TlBr (Eg = 2.68 eV) is a semiconductor.

The conduction band of CsCuBr3 lies about 1.8 eV above its valence band.

The band gap of PbBr2 is 4.23 eV.

BiBr0.5I0.5 is a narrow-gap material whose band gap is 0.1 eV.

What is the band gap of CsPbBr2.7Cl0.3? It is 2.36 eV.

CsPb2Cl3.57Br1.43 is a wide-gap material. Its band gap is 4.1 eV.

The conduction band of Tl2TeBr6 lies 2.06 eV above its valence band.

BiOBr0.875I0.125 and AsSBr have band gaps of 2.0 and 2.5 eV, respectively.

BiOBr0.125I0.875 is a semiconductor with a band gap of 1.75 eV.